CuTeCl is characterized by a gap of about 1.4 eV. Bi1.1Sb0.9Te2S's gap is 0.36 eV. TaTe2 is a metallic conductor, and has no gap. The conduction band of ZnSe0.91Te0.09 lies 2.42 eV above its valence band. Cd4HgTe5 is known to have a gap of around 1.05 eV. Ag2GeTe3 exhibits a gap of about 0.25 eV.